Iron monostannide (FeSn) has a forbidden gap of 0 eV. It is a metal.

How wide is the forbidden gap in zinc ferrite? It's 1.9 eV.

The forbidden gap of triiron tetraselenide is 0 eV, as it is metallic.

It takes 0.37 eV to lift an electron across the forbidden gap of iron diphosphide (FeP2).

AgFeSe2 is characterized by a forbidden gap of approximately 0.23 eV.

For potassium iron disulfide (KFeS2), $E_g$ = 0.35 eV.